Band-gap energy
- Cu2OSeO3: 2.5 eV
- ScVO4: 3.49 eV